Experimental results

- NbO2 (I41/a, powder): Linear compressibility along a of alpha-NbO2 under pressure, -(1/a) da/dP (positive means that a shrinks): value (lab-measured) 15.3 1e-4 1/GPa
- NbB2 (P6/mmm, powder): Pressure slope of the axial ratio, d(c/a)/dP, up to about 30 GPa; negative means c/a falls under compression: value (lab-measured) -1.2 1e-4 1/GPa
- NbO2 (I41/a, powder): Linear compressibility along c of alpha-NbO2 under pressure, -(1/c) dc/dP (positive means that c shrinks): value (lab-measured) 10.4 1e-4 1/GPa